For SrIBr, $E_g$ = 5.7 eV. Take the energy gap of SrP2 to be around 1.3 eV. The energy gap is 4.16 eV in SrSnO3, against 1.65 eV in Sr1.31Pb0.69GeSe4. For SrSn(PO4)2, the energy gap is 3.76 eV. The energy gap of SrNi2P2 is 0 eV, as it is metallic.